Consider CdF2, which has an energy gap of 8.0 eV. AlF3 has an energy gap of 11.0 eV. With an energy gap of 3.12 eV, Ag2ZrF2(SeO3)2 is a wide-gap material. AgF is characterized by an energy gap of about 2.8 eV. SnI2(O3F)2 is a wide-gap material. Its energy gap is around 4.08 eV. It takes about 2.7 eV to lift an electron across the energy gap of BaSF. The accepted value for the energy gap of NdSF is 2.6 eV. It takes 4.5 eV to lift an electron across the energy gap of CsIO2F2. What is the energy gap of LiLuF4? It is about 11.0 eV. The energy gap of SrFBiS2 is approximately 1.07 eV.